The conduction band of Cu0.8Ag0.2In5S8 lies approximately 1.34 eV above its valence band.

Ba2In2O5's gap is 2.94 eV.